PbClF has a 5.2 eV band gap.

Rb2SnCl6 is a wide-gap material with a band gap of 4.42 eV.

RbPb2Cl2Br3 is a wide-gap material with a band gap of around 3.62 eV.

How wide is the band gap in Na3Sn2ClF6? It's 3.88 eV.